Reported measurements

KHo(MoO4)2 (Pbcn, orthorhombic layered, Pbcn setting, 273 K) was studied experimentally, and its unit cell equals a = 5.077 Å, b = 18.161 Å, c = 7.934 Å.

Zr0.854Ti0.146O2 (P21/c, doped, monoclinic baddeleyite) was studied experimentally, and its unit cell equals b = 5.154 Å, c = 5.322 Å.

As measured, K2Ta3Cl9 (C2/m, 293 K) is found to have a unit cell of 25.31 Å³ per atom.

KY3F10 (Fm-3m, 293 K) was studied experimentally, and its unit cell equals a = 11.544 Å, 13.74 Å³ per atom.

NbGa3 (I4/mmm, 293 K) was studied experimentally, and its unit cell equals a = 3.793 Å, c = 8.705 Å.

As measured, H4C6BrNO (P21/c, 290 K) is found to have a unit cell of 12.52 Å³ per atom.

Ba2ZnO3 (C2/c) was studied experimentally, and its unit cell equals a = 5.833 Å, b = 11.376 Å, c = 12.585 Å.

As measured, As2S3O12 (P21/c) is found to have a unit cell of 14.04 Å³ per atom.

As measured, Li8SnO6 (R-3) is found to have a unit cell of a = 5.461 Å, c = 15.278 Å.

Cu3H2C2I2N3 (P2/c, 90 K) was studied experimentally, and its unit cell equals 17.23 Å³ per atom.

As measured, C11H7 (P-1, 103 K) is found to have a unit cell of 9.61 Å³ per atom.

As measured, Ba0.9K0.1Fe2As2 (Fmmm, 1.7 K) is found to have a unit cell of a = 5.6 Å, b = 5.559 Å, c = 13.003 Å.

As measured, Li3Pd (Fm-3m) is found to have a unit cell of a = 6.187 Å.

KCd13 (Fm-3c) was studied experimentally, and its unit cell equals a = 13.79 Å.

As measured, FeSiP3O11 (R-3c) is found to have a unit cell of a = 8.29 Å, c = 39.054 Å, 12.10 Å³ per atom.

CeSi2Au2 (I4/mmm) was studied experimentally, and its unit cell equals a = 4.326 Å, c = 10.24 Å, 19.16 Å³ per atom.

CeScSi (I4/mmm, powder, 300 K) was studied experimentally, and its unit cell equals c = 15.881 Å.

Sr2Mg17 (P63/mmc) was studied experimentally, and its unit cell equals a = 10.535 Å, c = 10.356 Å, 26.19 Å³ per atom.

As measured, SrDy2O4 (Pnma, powder, orthorhombic, Pnam, Pnam setting, 0.1 K) is found to have a unit cell of a = 10.077 Å, b = 11.912 Å, c = 3.424 Å.

As measured, Nd5Co19B6 (P6/mmm) is found to have a unit cell of c = 16.652 Å.

As measured, CsTe (Pbam, powder) is found to have a unit cell of a = 11.629 Å, b = 6.128 Å, c = 4.96 Å.

As measured, AgTbMo2O8 (I-4) is found to have a unit cell of a = 5.239 Å, c = 11.482 Å.

As measured, Nb5Sb4 (I4/m) is found to have a unit cell of a = 10.314 Å, c = 3.557 Å, 21.02 Å³ per atom.

SmMnGe (P4/nmm, powder) was studied experimentally, and its unit cell equals c = 7.375 Å.